CsTl0.84Cl3 has a bandgap of 2.5 eV.

Tl4CdI6 is known to have a bandgap of about 2.8 eV.

TlPbI3's bandgap is about 2.3 eV.

Tl3PS4 possesses a bandgap of around 2.2 eV.

Tl2GeTe5 has a bandgap of about 0.17 eV.

TlS2 ($E_g$ = 1.4 eV) is a semiconductor.

Tl2S is a semiconductor. Its bandgap is 1.2 eV.

HgTlS2's bandgap is 1.28 eV.

Take the bandgap of Tl2Hg3S4 to be 2.05 eV.

TlNi2S2 is a metallic conductor, and has no bandgap.